The band gap of Cu2GeS3 is around 1.59 eV.

Li3CuO3's band gap is around 0.88 eV.